Some typical values of the band gap are 1.32 eV for Ba₃In₂Cu₂Se₂O₅ and 1.87 eV for Pr₄Se₃O₄.